The band gap of iridium(IV) sulfide (IrS2) (0.9 eV) is narrower than that of Na2SrGeS4 (3.8 eV).